The bandgap is 7.0 eV for LaCl3, 2.56 eV for LaSO, 0 eV for LaMg, 0.15 eV for La3Sb4Au3, 0 eV for LaPdSi3, 2.2 eV for La5Ti2AgS5O7, 0 eV for Ge2Ir2La, 0 eV for LaORuP, 0 eV for La3InO and 0 eV for LaRh2As2.